| Compound | E_g (eV) |
|---|---|
| Lu2SiO5 | 6.6 |
| SrAuSi3 | 0 |
| Ag6HgSiSe6 | 1.0 |
| Li2In2SiS6 | 3.61 |